Reported measurements

formula & method & ordered moment [μB] \\
\hline
SrCo1.88Ni0.12As2 (I4/mmm, for Co) & experiment & 0.13 \\